Consider NaBi3O4Cl2, which has a forbidden gap of around 3.04 eV. The forbidden gap in erbium orthochromite amounts to 3.28 eV.